| composition | unit cell, measured |
|---|---|
| C6H2F2IO (P-1, 296 K) | 14.75 Å³ per atom |
| ZnSnAsP (I-42d) | a = 5.766 Å, c = 11.511 Å |
| SnSe (Pnma, powder, low-temperature orthorhombic, Pnma setting) | a = 11.53 Å |
| BaY0.75Gd0.25Mn2O5 (P4/nmm) | a = 5.558 Å, c = 7.663 Å |
| HgCl2 (Pnma) | a = 12.735 Å, b = 5.963 Å, c = 4.423 Å, 27.99 Å³ per atom |
| Mo0.829W0.171Te2 (Pmn21, 300 K) | c = 13.842 Å |
| CeCo9Si4 (I4/mcm, 295 K) | a = 7.801 Å |
| ThAl (Cmcm) | c = 4.19 Å |
| CdBiClO2 (P21/m, powder, 293 K) | a = 7.588 Å, b = 4.14 Å, c = 6.059 Å |
| SrDy2CuO5 (Pnma) | a = 12.081 Å, b = 5.604 Å, c = 7.13 Å, 13.41 Å³ per atom |
| CeNi3 (P63/mmc, polycrystal) | a = 4.97 Å, c = 16.559 Å |
| BaAgP (P63/mmc) | a = 4.496 Å |